## FePO4 (P3121, at room temperature, by Mössbauer spectroscopy, on a powder, for Fe)
Experimental results
quadrupole splitting: 0.631 mm/s

## Ag3Te2Au (I4132, at 4.2 K, by Mössbauer spectroscopy, on natural single crystals, for Au)
Experimental results
quadrupole splitting: 4.56 mm/s

## Na4FeO4 (P-1, at 295 K, by Mössbauer spectroscopy, on a powder, for Fe)
Experimental results
quadrupole splitting: 0.41 mm/s

## FeSe (P4/nmm, at 120 K, by Mössbauer spectroscopy, on a powder, for Fe)
Experimental results
quadrupole splitting: 0.287 mm/s

## FeAs (Pnma, at 295 K, for Fe)
Experimental results
quadrupole splitting: 0.55 mm/s